UPd2Si2 (I4/mmm, for U) by measurement -> ordered moment 2.3 μB
Sr2NiMoO6 (I4/m, powder, for Ni, 20 K) by measurement -> ordered moment 1.88 μB
CeAu2Ge2 (I4/mmm, at 1.5 K, by neutron diffraction, on a polycrystal, for Ce) by measurement -> ordered moment 1.88 μB
TbMnO3 (Pnma, the largest moment in an elliptical cycloid, at 12 K, by neutron diffraction, on a powder, for Mn) by measurement -> ordered moment 3.95 μB
Mn2P2S6 (C2/m, powder, monoclinic layered, antiferromagnetic, for Mn) by measurement -> ordered moment 4.43 μB
YbVO3 (Pnma, powder, for V, 1.5 K) by measurement -> ordered moment 1.37 μB
Ba3NbFe3Si2O14 (P321, at 1.5 K, by neutron diffraction, on a powder, for Fe) by measurement -> ordered moment 4.04 μB
Rh2CoSb (I4/mmm, tetragonal D022 Heusler, for Rh, 10 K) by measurement -> ordered moment 0.25 μB
BaFeO2F (P63/mmc, powder, 6H hexagonal perovskite, for Fe, 300 K) by measurement -> ordered moment 3.32 μB
CaMn(GeO3)2 (C2/c, powder, for Mn, 2 K) by measurement -> ordered moment 4.17 μB
TlSb0.9908Cr0.0092Te2 (R-3m, doped, rhombohedral, for Cr, 1.8 K) by measurement -> ordered moment 2.8 μB
Er2Ru2O7 (Fd-3m, powder, for Er, 3 K) by measurement -> ordered moment 4.5 μB